What is the band gap of LaNiBN? It has none, as it is a metal.

B (β-rhombohedral) is a semiconductor whose band gap is approximately 1.56 eV.

The band gap of ytterbium hexaboride (YbB6) (0.3 eV) is narrower than that of BiB2O4(OH) (4.28 eV).

YMoB4 has a band gap of 0.28 eV.

Iron monoboride (FeB) is a metal (E_g = 0 eV).